TlHgCl₃
Band gap: 2.74 eV

cesium cadmium trichloride (CsCdCl₃)
Band gap: 4.75 eV

cuprous aluminum tetrachloride (CuAlCl₄)
Band gap: 4.39 eV

CsPb2Cl1.77Br3.23
Band gap: 3.91 eV

tin dichloride
Band gap: 3.9 eV

CsAgCl₂
Band gap: 4.17 eV